Reported measurements

Ti3V2 (Im-3m, calorimetric) | measured | Debye temperature 258.5 K
Cu (Fm-3m) | measured | Debye temperature 347 K
In (I4/mmm, calorimetric) | measured | Debye temperature 108.8 K
Ca5P3O12F (P63/m, calorimetric) | measured | Debye temperature 550 K